| Material | Eg (eV) |
|---|---|
| Bi₂S₃ | 1.3 |
| Lu₂SO₂ | 4.48 |
| Cu₂CdSiS₄ | 2.45 |
| Sr₂ZnGe₂OS₆ | 3.3 |